Measured properties

CeS (Fm-3m, at a low temperature, for Ce) by measurement -> ordered moment 0.57 μB
SrFe2As2 (Fmmm, powder, orthorhombic low-temperature phase, for Fe) by measurement -> ordered moment 1 μB
Ce(CuGe)2 (I4/mmm, polycrystal, for Ce, 1.5 K) by measurement -> ordered moment 0.77 μB
V2O3 (C2/c, for V) by measurement -> ordered moment 1.2 μB
EuFe2As2 (I4/mmm, in the orthorhombic phase that forms on cooling, by neutron diffraction, on a single crystal, for Fe) by measurement -> ordered moment 0.99 μB
Ni3TeO6 (R3, powder, for Ni, 1.5 K) by measurement -> ordered moment 1.93 μB
HoMn2 (Fd-3m, by neutron diffraction, on a powder, for Ho) by measurement -> ordered moment 8.1 μB
CrPO4 (Cmcm, give or take 0.1, at 5 K, by neutron diffraction, on a powder, for Cr) by measurement -> ordered moment 2.55 μB
La0.875Sr1.125MnO4 (I4/mmm, for Mn) by measurement -> ordered moment 2.4 μB
LaCrO3 (Pnma, give or take 0.2, for Cr) by measurement -> ordered moment 2.8 μB
PuSb (Fm-3m, at a low temperature, by neutron diffraction, on a single crystal, for Pu) by measurement -> ordered moment 0.75 μB
Cu3Mo2O9 (P21/m, powder, monoclinic P2_1/m, for Cu, 1.6 K) by measurement -> ordered moment 0.69 μB
PrFeAsO (Cmme, powder, orthorhombic low-temperature phase, for Pr, 5 K) by measurement -> ordered moment 0.84 μB
HoSn1.1Ge0.9 (Cmcm, for Ho, 1.55 K) by measurement -> ordered moment 8.6 μB
La2NaRuO6 (P21/c, at 4 K, by neutron diffraction, on a powder, for Ru) by measurement -> ordered moment 1.87 μB
TbMn2Ge2 (I4/mmm, polycrystal, for Tb, 2 K) by measurement -> ordered moment 8.81 μB
Pr2Mn2Se2O3 (I4/mmm, in a slightly orthorhombic low-temperature phase, at 12 K, by neutron diffraction, on a powder, for Mn) by measurement -> ordered moment 4.22 μB
MnC2(SN)2 (C2/m, at 1.5 K, by neutron diffraction, on a powder, for Mn) by measurement -> ordered moment 4.02 μB
Cr1.5Pt4.5P (P4/mmm, tetragonal 1-5-1 layered structure, for Cr, 1.8 K) by measurement -> ordered moment 2.1 μB
LaFeO3 (Pnma, orthorhombic perovskite, for Fe) by measurement -> ordered moment 3.9 μB
FePd (P4/mmm, extrapolated from room temperature to 0 K, by neutron diffraction, for Fe) by measurement -> ordered moment 3.01 μB
TmMnO3 (Pnma, powder, orthorhombic perovskite, for Mn, 2 K) by measurement -> ordered moment 3.75 μB
Ba0.75K0.25Fe2As2 (Fmmm, for Fe, 1.7 K) by measurement -> ordered moment 0.456 μB
Na2Fe2Se2O (I4/mmm, powder, for Fe) by measurement -> ordered moment 3 μB